Table 5. Band-gap energy of some solids
Material	$E_g$ (eV)
Cu3PSe4	1.35
LaGdCuO4	1.8